| Crystal | $E_g$ (eV) |
|---|---|
| Ge(BiTe2)2 | 0.2 |
| chromium monotelluride (CrTe) | 0 |
| Cd0.2945Hg0.7055Te | 0.22 |
| Cd0.99Be0.01Te | 1.53 |
| beryllium telluride (BeTe) | 2.8 |
| Sr2Ni0.4Zn0.6TeO6 | 3.86 |